Values from experiment

Cu4Bi4S9 (Pnma) | measured | unit cell a = 32.05 Å, b = 3.951 Å, c = 11.589 Å, 21.58 Å³ per atom
BaTiO3 (Pm-3m) | measured | unit cell a = 4.007 Å, 12.87 Å³ per atom
Tb2O3 (C2/m) | measured | unit cell 14.19 Å³ per atom
Al2Si2H4O9 (Cc) | measured | unit cell 9.76 Å³ per atom
SrGeTeO6 (P312) | measured | unit cell a = 5.066 Å, c = 5.404 Å, 13.34 Å³ per atom
LaCu0.25Ni0.75O2.91 (R-3c, 295 K) | measured | unit cell a = 5.469 Å, c = 13.188 Å
UPt3 (P63/mmc, powder) | measured | unit cell a = 5.753 Å, c = 4.898 Å
SnPb3F8 (Fm-3m) | measured | unit cell a = 5.91 Å
C6H14N2OP (P-1) | measured | unit cell 9.15 Å³ per atom
FeSi (P213) | measured | unit cell a = 4.487 Å
C8H11O4 (P-1, 293 K) | measured | unit cell 9.77 Å³ per atom
CePt2Sn2 (P4/nmm, polycrystal) | measured | unit cell a = 4.581 Å
BaPtGe (P213, chiral cubic, 300 K) | measured | unit cell a = 6.747 Å
AgSn0.8Bi0.2Se2 (Fm-3m) | measured | unit cell a = 5.718 Å
Cd4Te3Se (F-43m) | measured | unit cell a = 6.38 Å
Co3TeO6 (C2/c, ceramic, monoclinic) | measured | unit cell a = 14.806 Å, b = 8.841 Å, c = 10.345 Å
ThP2H2CO8 (Pna21, 193 K) | measured | unit cell a = 8.966 Å, b = 9.775 Å, c = 8.804 Å, 13.78 Å³ per atom
H3C4Br3N2 (P-1, 173 K) | measured | unit cell 15.91 Å³ per atom
TiCr2 (Fd-3m) | measured | unit cell a = 6.965 Å
C6H8O4S (P41, 293 K) | measured | unit cell a = 11.16 Å, c = 5.904 Å, 9.68 Å³ per atom
MoF6 (Pnma) | measured | unit cell a = 9.394 Å, b = 8.543 Å, c = 4.959 Å, 14.21 Å³ per atom
C10H9AuBrNS (P-1, 223 K) | measured | unit cell 12.16 Å³ per atom
NaAl6Fe3Si6B3O30F (R3m) | measured | unit cell a = 15.869 Å, c = 7.188 Å, 10.45 Å³ per atom
Sr4Bi3 (I-43d) | measured | unit cell a = 10.101 Å
PrBi2ClO4 (P4/mmm) | measured | unit cell a = 3.918 Å, c = 9.002 Å, 17.28 Å³ per atom
Mo4O11 (P21/c) | measured | unit cell 14.87 Å³ per atom
GdMn12 (I4/mmm) | measured | unit cell a = 8.624 Å, c = 4.782 Å, 13.68 Å³ per atom
KI (Fm-3m, 298 K) | measured | unit cell a = 7.07 Å
YTaO4 (P2/c) | measured | unit cell 12.22 Å³ per atom
Dy2O2CN2 (P-3m1, powder) | measured | unit cell c = 8.185 Å
Ca7Ge6 (Pnma) | measured | unit cell a = 7.375 Å, b = 22.362 Å, c = 8.12 Å, 25.75 Å³ per atom
Hf2InC (P63/mmc, powder) | measured | unit cell a = 3.304 Å